Band gap
- Sr₂CeIrO₆: 0.3 eV
- CeCoIn₅: 0 eV
- Ce₃I(SiS₄)₂: 2.92 eV
- CeNi: 0 eV
- KCeSe₄: 1.59 eV
- CeNiAsO: 0 eV
- CeIrGe₃: 0 eV
- Ce₂TeO₂: 2.1 eV
- dicerium trisulfide (Ce₂S₃): 2.0 eV
- cerium sesquicarbide: 0 eV